Band gap
- V₂GeN: 0 eV
- germanium monosulfide: 1.65 eV